Sr2Si5N8 has a 4.68 eV band gap. The band gap of CeAu2Si2 is 0 eV, as it is metallic. Al2SiO5 is an insulator. Its band gap is 9.4 eV. AgLaSiS4 (P21/c) is known to have a band gap of 3.33 eV. CeCoSi3 is metallic, so its band gap is 0 eV. SiP is characterized by a band gap of 1.71 eV.